Band gap
- AgIn₅Te₈ (alloy): 0.99 eV
- NdCuTeO: 2.26 eV
- FeTe₂: 0.92 eV
- Mo₆Te₈: 0 eV